Cs3Bi0.96Sb1.04Br9
Bandgap: 2.47 eV

CuAlBrCl3
Bandgap: 4.39 eV

C16H24Br2Cl2CuN2
Bandgap: 2.09 eV

Cs4PbBr6
Bandgap: 3.9 eV

Bi4Br3IO4
Bandgap: 2.02 eV

RbZn2BBr2O3
Bandgap: 5.79 eV

InBr
Bandgap: 2.13 eV

Cs2TeBr6
Bandgap: 2.2 eV

CuBr
Bandgap: 2.99 eV

TiOBr
Bandgap: 1.65 eV